Table 6. Band gap of some solids
Material	E_g (eV)
tantalum dioxide fluoride	4.1
La₃TaO₇	4.6
MnTa₃S₆	0
CaTa₄O₁₁	4.4
Ta₃Pt	0
FeTa₃S₆	0